| Material | $E_g$ (eV) |
|---|---|
| RbGaGeS₄ | 3.26 |
| ZrGe | 0 |
| Ge₅Ir₃La₂ | 0 |
| GeS0.79Se0.21 | 1.49 |
| Ti0.77Ge0.23O2 | 3.03 |
| ErAgGe | 0 |
| Li₂BaGeS₄ | 3.66 |
| Cd₁₂Ge₁₇B₈O₅₈ | 4.27 |
| BaGa₂GeSe₆ | 2.22 |
| Ge₁₀Ir₄Y₅ | 0 |